Ir6In32S21
Band-gap energy: 1.48 eV

CeIr5
Band-gap energy: 0 eV

CeIrSn
Band-gap energy: 0 eV

IrAsSb
Band-gap energy: 0.4 eV